Some typical values of the bandgap are 1.0 eV for MnSb₂S₄, 2.5 eV for manganese monoselenide (MnSe), 0 eV for MnHg, 3.8 eV for Mn0.47Zn0.53SiN2, 0.95 eV for KMnCuTe₂ and 2.0 eV for Ag₂MnSnS₄.